Table 9. Gap of some solids
Material	E_g (eV)
Ru2Y	0
Y3Pd	0
Y4GaSbS9	2.06
B4Ru4Y	0